formula & method & unit cell \\
\hline
K4ZnAs2 (R-3m, 293 K) & experiment & a = 5.753 Å, c = 26.866 Å, 36.67 Å³ per atom \\
YbPdSb (Pnma) & experiment & a = 7.256 Å, b = 4.583 Å, c = 7.854 Å \\
SrHoCuTe3 (Cmcm, 293 K) & experiment & b = 14.418 Å \\
Rb2HgO2 (I4/mmm, powder) & experiment & a = 4.13 Å, c = 14.19 Å \\
Sr7Re4O19 (C2/m) & experiment & 13.08 Å³ per atom \\
TlB(CN)4 (I41/a) & experiment & a = 7.066 Å \\
Ba17Y16Zn8Pt4O57 (I4/m) & experiment & a = 22.848 Å, c = 5.709 Å, 14.61 Å³ per atom \\
C18H18Cl2F4N2Pd (P-1, 291 K) & experiment & 11.18 Å³ per atom \\
Sr2H8IrO8 (P21/c, 296 K) & experiment & 9.55 Å³ per atom \\
Mn3Al2Si3O12 (Ia-3d, 205 K) & experiment & a = 11.61 Å, 9.78 Å³ per atom \\
CaW0.66Mo0.34O4 (I41/a) & experiment & a = 5.237 Å, c = 11.397 Å \\
CaMnSi2O6 (P-1) & experiment & 12.34 Å³ per atom \\